For Sb0.4Bi0.6SeI, Eg = 1.34 eV.

Bi₃Fe is a metallic conductor, and has no band gap.